Sr2F2Bi0.667S2 exhibits a forbidden gap of around 1.85 eV. The valence and conduction bands of RbCaF3 are separated by 10.9 eV. MnF2 possesses a forbidden gap of 9.0 eV. LaS0.513Se0.487F is characterized by a forbidden gap of about 2.35 eV.